Experimental results

GaP (F-43m): Interaction parameter Ω of GaP-GaAs solid solutions, with mixing enthalpy = Ω x(1-x) and positive meaning endothermic; one of four model-dependent literature fits to measured phase boundaries by measurement -> value 0.368 kcal/mol
InP (F-43m): Mixing-enthalpy interaction parameter Omega = dH_mix/[x(1-x)] of disordered zinc-blende In(1-x)Ga(x)P at x = 0.5, per mole of cation-anion pairs, relative to InP and GaP; positive means endothermic mixing. Indirect, from a fit to measured liquidus and solidus lines (second of four quoted experiments) by measurement -> value 3.5 kcal/mol
HBO2 (Pnma, orthorhombic (III) to monoclinic (II), 293.15 K): HBO2(c,III) -> HBO2(c,II), earlier calorimetry by measurement -> value -1.29 kcal/mol
KCl (Fm-3m): Reduced enthalpy of mixing, H_mix/(x_NaCl*x_KCl), of rock-salt K0.5Na0.5Cl (50% of K replaced by Na) relative to pure KCl and NaCl, per mole of formula units (four times the mixing enthalpy itself); positive means mixing is endothermic by measurement -> value 4.23 kcal/mol
InAs (F-43m): Regular-solution interaction parameter Omega of zinc-blende (In,Ga)As, where the mixing enthalpy from InAs and GaAs per mole of formula units is Omega x(1-x) at Ga fraction x; positive means mixing is endothermic. Indirect estimate from the measured phase diagram, the middle of three quoted by measurement -> value 2 kcal/mol
InP (F-43m): Interaction parameter Omega of the InP-GaP solid solution at x = 0.5, with mixing enthalpy = Omega x(1-x) per mole of cation-anion pairs (positive means endothermic); indirect, from measured liquidus and solidus lines, last of four quoted determinations by measurement -> value 3.25 kcal/mol